Another example is ScV0.3P0.7O4, with a band gap of 3.94 eV. B12Sc is a metal, with no band gap. It takes 6.0 eV to lift an electron across the band gap of Y3Sc2Al3O12. What is the band gap of ScV0.1P0.9O4? It is 4.24 eV.